Table 1. Energy gap of some solids
Material	Eg (eV)
NaInS1.5Se0.5	2.89
Na8Si46	0
sodium fluoride	11.5
Na3CuSnSe4	2.07